The accepted value for the band gap of CrVO4 is 2.6 eV.

SrCr2As2 has no band gap: it is a metal.